Reported measurements

Cu2ZnSiSe4 (Pmn21, powder, 295 K) | measured | unit cell a = 7.83 Å, b = 6.737 Å, c = 6.449 Å
Cs3Ta2S11 (P21/c, 293 K) | measured | unit cell a = 12.125 Å, b = 8.132 Å, c = 19.519 Å
La2CN3Cl (Cmmm, 293 K) | measured | unit cell a = 9.634 Å, b = 13.391 Å, c = 3.957 Å, 18.23 Å³ per atom
Si2H2O3 (R-3, 29 K) | measured | unit cell a = 9.053 Å, c = 15.149 Å, 12.80 Å³ per atom
TbCoO3 (Pnma, powder, orthorhombic perovskite Pbnm, Pbnm setting, 5.5 K) | measured | unit cell a = 5.203 Å, b = 5.39 Å, c = 7.405 Å
Ca4NbGaO8 (P21/c, 298 K) | measured | unit cell 13.39 Å³ per atom
La5C2Cl9 (P-1) | measured | unit cell 24.48 Å³ per atom
CsSO2F (Pnma, powder) | measured | unit cell a = 7.91 Å, b = 6.661 Å, c = 7.989 Å
In2Ni3S0.8Se1.2 (R-3m) | measured | unit cell a = 5.394 Å, c = 13.954 Å
La2Mn2Se2O3 (I4/mmm, powder, 295 K) | measured | unit cell a = 4.139 Å
ZrFe1.8Co0.2 (Fd-3m) | measured | unit cell a = 7.046 Å
C14H8S6 (P21/c, 298.1 K) | measured | unit cell a = 7.829 Å